C6H11AuCl3F2P (C2/m, 178 K) | experimental | unit cell 12.70 Å³ per atom
BaB2O4 (R-3c, 298 K) | experimental | unit cell a = 7.227 Å, c = 39.031 Å, 14.01 Å³ per atom
BaTiO3 (R3m) | experimental | unit cell a = 5.655 Å, c = 6.953 Å, 12.84 Å³ per atom
Gd3OsO7 (Pna21) | experimental | unit cell a = 14.745 Å, b = 7.388 Å, c = 10.646 Å, 13.18 Å³ per atom
TbCuAs2 (P4/nmm, 293 K) | experimental | unit cell a = 3.901 Å, c = 9.901 Å, 18.83 Å³ per atom
Nd2MgCu2 (P4/mbm) | experimental | unit cell a = 7.783 Å, c = 3.84 Å
Al2Cd3Si3O12 (Ia-3d) | experimental | unit cell a = 11.76 Å, 10.16 Å³ per atom
NdNi2B2C (I4/mmm) | experimental | unit cell a = 3.686 Å, c = 10.097 Å
CrCuP2S6 (Pc) | experimental | unit cell 19.53 Å³ per atom
C5H8O5N2 (P-1, 294 K) | experimental | unit cell 8.94 Å³ per atom
Sb2O5 (C2/c, powder) | experimental | unit cell a = 12.65 Å, b = 4.78 Å, c = 5.42 Å
C4H5O2 (P21/c, 293 K) | experimental | unit cell 9.38 Å³ per atom
EuHoCuSe3 (Pnma, powder) | experimental | unit cell a = 10.518 Å, b = 4.071 Å, c = 13.39 Å
Nb3.076Pt0.924 (Pm-3n) | experimental | unit cell a = 5.163 Å
TbGeAu (P63mc, 295 K) | experimental | unit cell a = 4.418 Å, c = 7.33 Å
LiSn4Ir (I4/mcm) | experimental | unit cell a = 6.556 Å, c = 11.286 Å, 20.21 Å³ per atom
ZnRh2O4 (Fd-3m) | experimental | unit cell a = 8.54 Å, 11.12 Å³ per atom
Ce0.91La0.09O1.955 (Fm-3m) | experimental | unit cell a = 5.443 Å
CsCdBr3 (P63/mmc) | experimental | unit cell a = 7.681 Å, c = 6.726 Å
BaAu0.9Si1.1 (P6/mmm) | experimental | unit cell a = 4.353 Å, c = 4.853 Å
YbAl3C3 (P63/mmc, powder, hexagonal high-temperature phase, 100 K) | experimental | unit cell a = 3.398 Å, c = 17.124 Å
CsSnCl3 (P21/c, powder, 303 K) | experimental | unit cell a = 5.739 Å
BH4NF4 (Pnma, 140 K) | experimental | unit cell a = 8.808 Å, b = 5.908 Å, c = 7.243 Å, 9.42 Å³ per atom
MoP2PbO8 (C2/c) | experimental | unit cell 13.36 Å³ per atom